For Ag2GeO3, the forbidden gap is about 1.8 eV.

Take the forbidden gap of LiIn(IO3)4 to be around 4.27 eV.